The bandgap of MoAl₂ is 0 eV, as it is metallic.

It takes 2.63 eV to lift an electron across the bandgap of silver dimolybdate (Ag₂Mo₂O₇).